Table 3. Forbidden gap of some solids
Material	$E_g$ (eV)
Li4WO5	4.0
GdBi2ClO4	2.34